Values from experiment

As measured, Mg2PN3 (Cmc21, powder) is found to have a unit cell of a = 9.705 Å.